C14H8S2 possesses a band gap of around 3.25 eV.

NaH4C3N3O4 is an insulator whose band gap is 5.06 eV.

What is the band gap of TaGe0.5Si1.5? It has none, as it is a metal.

Cu0.735Ga0.71Ge0.285S2 has a 2.11 eV band gap.

Take the band gap of AgInGeSe4 to be 1.58 eV.

IrGe is a metal ($E_g$ = 0 eV).